Laboratory data

Researchers measured Ge (Fd-3m, roughly, at room temperature) and found that its static permittivity is 16.

Researchers measured CaMnO3 (Pnma, polycrystal) and found that its static permittivity is 40.

Researchers measured NaI (Fm-3m, 293 K) and found that its static permittivity is 7.28.

When KNaNb2O6 (Amm2, 99.8% dense, 295 K) is measured, the static permittivity is 576.

When KTaO3 (Pm-3m, ceramic, cubic perovskite, 10 K) is measured, the static permittivity is 4000.

Researchers measured RbCl (Fm-3m, 4.2 K) and found that its static permittivity is 4.58.

When Sc0.25Al0.75N (P63mc, wurtzite, along c, 300 K) is measured, the static permittivity is 22.

Researchers measured Mn2ScTaO6 (R3, powder) and found that its static permittivity is 22.

Researchers measured SrZrO3 (Pnma, orthorhombic perovskite, 300 K) and found that its static permittivity is 32.

Researchers measured CeNb0.6V0.4O4 (I41/a) and found that its static permittivity is 16.55.

When Sb2Se3 (Pnma, along b) is measured, the static permittivity is 133.

Researchers measured BiFeO3 (R3c, rhombohedrally distorted perovskite, in the basal plane, 300 K) and found that its static permittivity is 54.

When Sr2TiO4 (I4/mmm, ceramic, Ruddlesden-Popper n=1, 300 K) is measured, the static permittivity is 37.4.

Researchers measured AlAs (F-43m, 300 K) and found that its static permittivity is 10.06.

When La2Ti2SiO9 (C2/m, powder) is measured, the static permittivity is 28.

Researchers measured Li3N (P6/mmm, along c) and found that its static permittivity is 6.

When GaP (F-43m) is measured, the static permittivity is 11.11.

Researchers measured SrTiO3 (I4/mcm, perovskite) and found that its static permittivity is 25460.